YBa2Cu3O6 is known to have a band gap of 1.7 eV.

For BaHfN2, E_g = 2.17 eV.

Going from Ba2V2O7 to ZnBaOS, the band gap rises from 3.09 eV to 3.9 eV.

BaRh2P2 is a metal (E_g = 0 eV).

It takes 1.92 eV to lift an electron across the band gap of Ba2As2S4.8Se0.2.

The valence and conduction bands of Ba2YInSe5 are separated by approximately 2.31 eV.

For BaHf0.176Zr0.824S3, the band gap is 1.88 eV.

The band gap of Ba3Sn0.87Bi2.13Se8 (0.79 eV) is narrower than that of BaHf0.331Zr0.669S3 (1.88 eV).